Consider ScTlS₂, which has a bandgap of around 1.51 eV. Tl₂S₅ exhibits a bandgap of about 1.5 eV.